For V0.3333TiS2, the energy gap is zero.

The energy gap is 3.8 eV in Ba₃(VO₄)₂, against 2.1 eV in FeVO₄.

What is the energy gap of VRu? It has none, as it is a metal.

Take the energy gap of Bi0.6Dy0.4VO4 to be 2.62 eV.

CaV₂O₄ is characterized by an energy gap of 0.07 eV.